Measured properties

- K2Ca(CO3)2 (R-3m, 295 K): Contraction of the hexagonal c lattice constant (18.12 Å at ambient pressure) per GPa of hydrostatic pressure, not biaxial strain; linear from 0 to about 6 GPa in the R-3m phase at room temperature. A positive value means that c shortens as pressure rises: value (experimental) 0.23 Å/GPa